How wide is the band gap in Bi2Te1.584S1.416? It's 0.2 eV. AgBi has no band gap: it is a metal.